Nb2SnC is a metallic conductor, and has no forbidden gap.

For Si0.046Ge0.945Sn0.009, Eg = 0.7 eV.

Take the forbidden gap of Cs2SnI5.28Br0.72 to be around 1.29 eV.

Ni3Sn has no forbidden gap: it is a metal.